Band gap
- Ce3I(SiS4)2: 2.92 eV
- Ca3SiO: 0.87 eV